Reported measurements

composition	unit cell (experimental)
PrPt2B2C (I4/mmm, tetragonal body-centred borocarbide)	a = 3.837 Å, c = 10.761 Å
SbAs3Se4F6 (P21/m)	22.60 Å³ per atom